Table 1. Band gap of some solids
Material	$E_g$ (eV)
lutetium monosilicide (LuSi)	0
SrAlSiH	0.63